Laboratory data

| formula | highest zone-centre phonon [cm⁻¹], experimental |
|---|---|
| Te (P3121, trigonal, 300 K) | 141 |
| EuTe (Fm-3m, film, 5 K) | 109.5 |
| YbSbO4 (P21/c, powder, monoclinic, alpha-PrSbO4 type) | 746 |
| Gd2MnCoO6 (P21/c, powder) | 641 |
| GdFeO3 (Pnma, powder, 80 K) | 640.5 |
| CsCuC2 (P42/mmc, powder) | 1945 |
| Gd2CuO4 (I4/mmm, 300 K) | 545 |
| CrO2 (P42/mnm) | 682 |
| LiAsF6 (R-3, powder) | 712 |
| InSe (P63/mmc) | 226.7 |
| GdCr3(BO3)4 (R32, powder) | 1325 |
| MnMoO4 (C2/m, powder) | 944 |
| C (Fmmm, nanostructure) | 1584 |
| In1.8Ga0.2O3 (Ia-3, cubic bixbyite, 10 K) | 649.1 |
| BaVS3 (P63/mmc) | 366 |
| Na5Ce(WO4)4 (I41/a, powder) | 935 |